BaHf0.331Zr0.669S3
Band gap: 1.88 eV

hafnium metal
Band gap: 0 eV

HfZn2
Band gap: 0 eV

hafnium dioxide (HfO2)
Band gap: 5.8 eV

hafnium digermanide
Band gap: 0 eV

BaHf0.365Zr0.635S3
Band gap: 1.89 eV